Another example is KGd(WO4)2, with a band gap of approximately 4.3 eV.

Gd4Sb3 is metallic, so its band gap is 0 eV.

Gd2SnSe5 is a semiconductor with a band gap of 1.7 eV.

GdRh2Si2 has no band gap: it is a metal.

Ba2GdSbO6 is a wide-gap material whose band gap is 4.46 eV.

How wide is the band gap in PbGd2Te4? It's approximately 0.46 eV.